The band gap is 2.29 eV for Cu0.635Ga0.62Ge0.375S2, 1.85 eV for Na0.75Cu0.25In5S8, 2.09 eV for C16H24Br2Cl2CuN2, 1.23 eV for copper gallium telluride (CuGaTe2), 1.43 eV for Cu2GeS1.8Se1.2, 3.61 eV for CuBS2, 2.21 eV for Cu2MnGeS4, 3.2 eV for barium copper sulfur fluoride, 1.2 eV for InCuSeS and 2.2 eV for Cu6PS5Br.